CsMgCl₃ is known to have a band gap of 8.5 eV.

CsI is characterized by a band gap of around 6.2 eV.

The accepted value for the band gap of CsF is approximately 9.9 eV.

It takes around 4.77 eV to lift an electron across the band gap of CsH₃(SeO₃)₂.

How wide is the band gap in CsCe₂CuSe₄? It's approximately 1.55 eV.

Going from CsCu₅S₃ to CsTi0.5W1.5O6, the band gap rises from 1.41 eV to 3.5 eV.

CsNdTa₂O₇ is a wide-gap material with a band gap of around 4.4 eV.

CsPbBr₂Cl's band gap is around 2.57 eV.

Cs₂Tl₂Cl₆ exhibits a band gap of 2.5 eV.